Table 1. Band gap of some solids
Material	$E_g$ (eV)
CsCl	8.3
NaBi3O4Cl2	3.04
Co0.3333TiS2	0
C2CoTh	0
U3Sb4Co3	0
Co2B	0